CsPbBr0.9Cl2.1 has a wider band gap (2.72 eV) than Cs2AgTlBr6 (0.95 eV).